AlSnBO₄
Forbidden gap: 3.73 eV

UPd₂Al₃
Forbidden gap: 0 eV

MgAl
Forbidden gap: 0 eV

CeRhAl₄Si₂
Forbidden gap: 0 eV

Al0.08In1.92Se3
Forbidden gap: 1.8 eV

Ba₂AlSbS₅
Forbidden gap: 2.57 eV